Laboratory data

When Ge0.6Sn0.4Sb6Te10 (R-3m) is measured, the unit cell is a = 4.29 Å, c = 102.26 Å.

Researchers measured C8H5Br6 (P-1, 298 K) and found that its unit cell is 17.3 Å³ per atom.

Researchers measured AgC4O2NH8S (P212121, 90 K) and found that its unit cell is a = 5.05 Å, b = 5.63 Å, c = 23.29 Å, 9.7 Å³ per atom.

Researchers measured Y4Ga12Fe (Im-3m, 298 K) and found that its unit cell is a = 8.56 Å, 18.5 Å³ per atom.

Researchers measured LuTaO4 (P2/c) and found that its unit cell is 11.9 Å³ per atom.

When SiH (P-3m1) is measured, the unit cell is a = 3.83 Å, c = 5.4 Å, 17.1 Å³ per atom.

Researchers measured BaNaZr2F11 (I41/a, 293 K) and found that its unit cell is a = 8.22 Å, c = 23.61 Å, 13.3 Å³ per atom.

Researchers measured BaAlSi4N5O3 (Cmc21, 298 K) and found that its unit cell is a = 5.77 Å, b = 13.47 Å, c = 9.48 Å, 13.2 Å³ per atom.

Researchers measured NaLi2Mo2P3O14 (C2/c) and found that its unit cell is 12.2 Å³ per atom.

Researchers measured C3H5Cl5NTa (Pna21, 293 K) and found that its unit cell is a = 13.62 Å, b = 10.13 Å, c = 7.96 Å.

When Cs2MgCl4 (Pnma) is measured, the unit cell is a = 9.78 Å, b = 7.51 Å, c = 13.23 Å.

When C7H9AuCl2N (C2/m, 298 K) is measured, the unit cell is 11.9 Å³ per atom.

When RbV3Se2O12 (P63, 293 K) is measured, the unit cell is a = 7.14 Å, c = 11.47 Å, 14.1 Å³ per atom.

Researchers measured Cr2Ag2O7 (P-1) and found that its unit cell is 13.7 Å³ per atom.

When Mn0.9Fe0.1NiGe (P63/mmc, 300 K) is measured, the unit cell is a = 4.08 Å, c = 5.36 Å.

When KCuC2 (P42/mmc, powder, 298 K) is measured, the unit cell is a = 4.91 Å, c = 7.61 Å.

When C5H3N2O2 (Fmmm, 293 K) is measured, the unit cell is a = 6.12 Å, b = 8.97 Å, c = 17.25 Å, 9.9 Å³ per atom.

Researchers measured Ti8Se3 (C2/m) and found that its unit cell is 16.7 Å³ per atom.

Researchers measured Ca3Al2H12O12 (Ia-3d) and found that its unit cell is a = 12.57 Å, 8.6 Å³ per atom.

Researchers measured C3H2O2N (P21/c) and found that its unit cell is 10.4 Å³ per atom.

Researchers measured V2O5 (C2/m) and found that its unit cell is 12.4 Å³ per atom.

When Tl2Ba2CuO6 (I4/mmm) is measured, the unit cell is a = 3.87 Å, c = 23.24 Å.

When BH4C3IN2 (C2/c, 295 K) is measured, the unit cell is 14.3 Å³ per atom.

Researchers measured Dy6RuTe2 (P-62m, powder) and found that its unit cell is c = 4.01 Å.

Researchers measured Cu4Pd (P42/m) and found that its unit cell is a = 5.83 Å, c = 7.33 Å, 12.4 Å³ per atom.

When C4H5O2 (P-1, 293 K) is measured, the unit cell is 9.3 Å³ per atom.

When LiBaCoF6 (P21/c, powder) is measured, the unit cell is c = 8.44 Å.

Researchers measured C6H4Br5Mo2Se4 (R-3, 298 K) and found that its unit cell is a = 17.32 Å, c = 14.86 Å, 20.4 Å³ per atom.

When NdCuS2 (P21/c) is measured, the unit cell is 19.8 Å³ per atom.

Researchers measured Rb2SnI6 (P21/c, powder, 100 K) and found that its unit cell is a = 7.94 Å, b = 7.98 Å.

When Gd6FeBi2 (P-62m, polycrystal, 295 K) is measured, the unit cell is a = 8.37 Å, c = 4.24 Å.

When Sr5Ti4O13 (I4/mmm, film, 300 nm) is measured, the unit cell is c = 35.84 Å.